Ag5P(S2Cl)2's bandgap is around 2.71 eV. CrCl3 is a semiconductor. Its bandgap is 3.0 eV. BiOCl's bandgap is 3.22 eV. Cs2SnCl5.6Br0.4 has a bandgap of 3.87 eV.